It takes 3.8 eV to lift an electron across the band gap of PbTa4O11.

What is the band gap of Pb0.6Ge0.4Se? It is 0.4 eV.